It takes 2.38 eV to lift an electron across the forbidden gap of Zn0.51Mn0.49Ga2Se4.

Take the forbidden gap of Li2CdSnSe4 to be approximately 2.2 eV.